{"formula": "NpIr2 (Fd-3m)", "source": "measured", "magnetic order": "antiferromagnetic"}
{"formula": "K2ReI6 (Pc, by magnetic susceptibility)", "source": "measured", "magnetic order": "antiferromagnetic"}
{"formula": "TmMn6Ge6 (P6/mmm, of the Tm moments, a tilted spiral with k = (0, 0, 1/4), by neutron diffraction, on a powder, for Tm)", "source": "measured", "magnetic order": "antiferromagnetic"}
{"formula": "CeGe12Pt4 (Im-3)", "source": "measured", "magnetic order": "none"}
{"formula": "RbMnF4 (P21/c, down to 1.5 K, by neutron diffraction, on a powder)", "source": "measured", "magnetic order": "antiferromagnetic"}
{"formula": "TbCo2B2C (Immm, orthorhombically distorted borocarbide)", "source": "measured", "magnetic order": "ferromagnetic"}
{"formula": "MnGaGe (P4/nmm, at 4.2 K, by magnetic measurements)", "source": "measured", "magnetic order": "ferromagnetic"}
{"formula": "CaCo(SiO3)2 (C2/c)", "source": "measured", "magnetic order": "antiferromagnetic"}
{"formula": "CuCr2Se4 (Fd-3m, cubic normal spinel)", "source": "measured", "magnetic order": "ferromagnetic"}
{"formula": "LiCrO2 (R-3m, in a 120° pattern whose chirality is staggered along c, at low temperature)", "source": "measured", "magnetic order": "antiferromagnetic"}
{"formula": "Sr2DyRuO6 (P21/c, powder, monoclinic B-site ordered double perovskite)", "source": "measured", "magnetic order": "antiferromagnetic"}
{"formula": "GaHoPt (Pnma, at 1.5 K, by neutron diffraction)", "source": "measured", "magnetic order": "antiferromagnetic"}